The forbidden gap is 3.94 eV for ScV0.3P0.7O4 and 3.8 eV for LuVO₄.